Experimental results

[measured] C10H7N (P-1, 173 K): unit cell = 10.5 Å³ per atom